Hg2Ta2O7 is a semiconductor. Its bandgap is 1.8 eV. Lu0.5Pr0.5VO4 is known to have a bandgap of 3.21 eV. Take the bandgap of tellurium(VI) oxide to be around 3.25 eV. Take the bandgap of Cu6Ge6O24H12 to be around 3.76 eV. It takes 1.63 eV to lift an electron across the bandgap of lithium bismuthate. It takes 4.27 eV to lift an electron across the bandgap of LiIn(IO3)4.